| Material | Band-gap energy (eV) |
|---|---|
| Rh3La7 | 0 |
| CuRh2S4 | 0 |
| PuRh2 | 0 |
| CeRh | 0 |